Some typical values of the forbidden gap are 3.18 eV for Lu₂S₃, 5.6 eV for LaLuO₃, 0 eV for Ir₂Lu, 11.0 eV for LiLuF₄, 0 eV for LuNi₄P₂ and 3.8 eV for Lu₃NbO₇.